VS₄ has a band gap of around 1.0 eV. SrCdSiS₄ is a wide-gap material whose band gap is about 3.61 eV. For Eu₂MnGe₂S₆O, the band gap is around 2.34 eV. It takes around 3.1 eV to lift an electron across the band gap of Ga₄SnS₇.